formula	value (experimental) [%]
Te2Mo (P21/m): Approximate decrease in the unit-cell volume of monoclinic 1T'-MoTe2 from ambient pressure to 8.4 GPa (positive = contraction)	12
CaRuO3 (Pnma, film): Film-substrate lattice mismatch (negative means the film is under biaxial tension) at which the orthorhombic cell was found to have turned metrically tetragonal at room temperature, the ratio of its short axes falling from 1.0318 in bulk to 1.0004; one substrate, not a located threshold	-1.78
HfO2 (Fm-3m, 2803 K): Relative volume change of pure HfO2 on going from tetragonal (P42/nmc) to cubic fluorite at the transition temperature, about 2530 deg C; positive means fluorite has the larger volume, here by 0.87 +/- 0.08 %	0.87
PbSe (Fm-3m): Approximate relative change of the rock-salt lattice constant from PbSe to Pb0.5Sn0.5Se at room temperature (negative means that Sn shrinks the lattice)	-1.01
V (Im-3m, (110) face): Change in the spacing between the first and second atomic layers at the clean V(110) surface, in % of the bulk interlayer spacing (negative is a contraction; the uncertainty is as large as the value)	-0.93
TiPt (Pmma, 1473 K): Volume strain between the orthorhombic Pmma (B19) and CsCl-type (B2) phases of equiatomic TiPt at 1473 K, estimated from lattice parameters measured against temperature; magnitude only, as the abstract gives no sign	2.5
La2O3 (Ia-3, film): Lattice mismatch to GaAs, (a_oxide - 2a_GaAs)/2a_GaAs, of cubic La2O3 with 10% of La replaced by Y (La1.8Y0.2O3), against +0.04% without Y; negative means a smaller lattice constant, so Y contracts the lattice	-0.64
Ca3NbAl3(SiO7)2 (P321): Relative decrease in the piezoelectric stress constant e14 near room temperature on going from the all-gallium end member Ca3NbGa3Si2O14 to Ca3Nb(Ga0.75Al0.25)3Si2O14, that is, as the Ga fraction on the Al/Ga site falls from 1 to 0.75 (positive means smaller in the Al-containing crystal)	1.7
LaCo5 (P6/mmm, powder, 295 K): Size of the anomalous extra contraction of the c axis at 12 GPa, beyond its smooth compression, from the isostructural collapse that sets in near 10 GPa (positive means c is shorter; approximate)	0.3
Bi (R-3m, (10-11) face, 113 K): Relaxation of the spacing between atomic layers 6 and 7 at the clean Bi (10-11) surface (rhombohedral (100), terminated by the short spacing), as a percentage of the bulk long spacing of 1.98 A; negative is a contraction; zero within the uncertainty of 2.1 points	-1.6
SiB3 (Imma, 100 K): Increase in cell volume relative to undoped β-SiB3 when Ge replaces 19.4% of the Si atoms (not B); positive is larger	0.62
Si (Fd-3m, 300 K): rise in thermal conductivity of enriched 28Si over natural Si at 300 K	10
Ru (P63/mmc, surface, (001) face, hcp, 456 K): delta d2, change of second interlayer spacing relative to room-temperature bulk 2.141 A	0
WS2 (P63/mmc, film, 1 layer, 6 K): Apparent shortening of the in-plane S-S distance among the three top-layer S atoms next to an isolated Cr atom replacing W in monolayer WS2, relative to the undisturbed lattice; positive means contraction. Read from CO-tip AFM images, where tip tilting somewhat exaggerates the true contraction	6
CaMn4(CuO4)3 (Im-3, powder): Share of the Fe3+ dopant that sits on the octahedral Mn site when one Mn in four of CaCu3Mn4O12 is nominally replaced by Fe (CaCu3Mn3FeO12); the other 11% sits on the square-planar Cu site	89
GeTe (R3m, powder): Approximate total relative change of the hexagonal c lattice constant on warming from 25 K to 300 K in rhombohedral GeTe with 50% of the Te replaced by Se; negative means c shrinks on warming (about -0.1% in pure GeTe)	-0.25
CsPb2Cl5 (I4/mcm): Relative decrease in the thickness along c of the Cs layer (the space between Pb-Cl layers) from atmospheric pressure to a hydrostatic pressure of about 4.2 GPa; positive means thinner	18.5
CaTe (Fm-3m, powder): Relative volume collapse of CaTe on going from the rocksalt (B1, Fm-3m) to the CsCl-type (B2, Pm-3m) structure at the 33 GPa transition; positive means the CsCl-type phase has the smaller volume	4.6
FeS (P63/mmc, powder): Abrupt relative contraction of the a axis (NiAs subcell) when NiAs-type (P63/mmc) FeS turns into troilite (P-62c) on cooling through 142 degC; positive means a is shorter in troilite	0.5
Bi2Se3 (R-3m, surface, (0001) face, tetradymite, rhombohedral): change of top Se-Bi interlayer spacing d12 relative to bulk (laboratory data)	2.7
NiPt (P4/mmm, nanostructure): L10 long-range order parameter S (100% = fully ordered) of NiPt nanoparticles with one Ni atom in five replaced by Zn (nominal Pt5Ni4Zn1), after 6 h at 550 °C; Zn raises it from 47% in Zn-free NiPt nanoparticles given the same anneal	81
Zr(Fe2Si)2 (P42/mnm, polycrystal): Relative increase of the lattice constant a when 46% of the Si is replaced by Ge (x = 0.46 by EDX), against unsubstituted ZrFe4Si2; positive is expansion	0.6
La2C3 (I-43d, powder): Decrease in the cubic unit-cell volume of La2C3 between ambient pressure and 30 GPa of hydrostatic pressure (not biaxial strain), at room temperature; positive means the cell shrinks, and the crystal stays cubic	18
CaAgSb (Pnma, polycrystal): Approximate contraction of the cell volume (per formula unit; positive means smaller) at the Bi-induced change from orthorhombic Pnma to hexagonal P63mc in CaAgSb1-xBix near x = 0.8, at room temperature; within each phase the volume grows with x	1